[lab-measured] Ca2NiWO6 (P21/c, powder): unit cell = a = 5.405 Å